Experimental results

| formula | value [Ti atoms per 16-atom cell], experimental |
|---|---|
| AlFe3 (Fm-3m, powder): Number of Ti atoms on the four Al sites of the cubic cell in Fe3Al with about 24 at.% Ti (nominal Fe2TiAl, annealed at 900 degC), against 3.59 Ti on the four sites that Fe with eight Fe neighbours holds in Fe3Al: Ti mostly replaces Fe, not Al | 0.3 |